CeNi2Si2
Bandgap: 0 eV

Si3(BiO3)4
Bandgap: 4.35 eV